Laboratory data

[experimental] K0.7Na0.3MgF3 (Pm-3m, 293 K): unit cell = a = 3.97 Å
[experimental] KLi3PbO4 (P-1): unit cell = 12.3 Å³ per atom
[experimental] YbBr2 (Pbca, 293 K): unit cell = b = 13.83 Å
[experimental] Al23V4 (P63/mmc): unit cell = a = 7.69 Å, c = 17.04 Å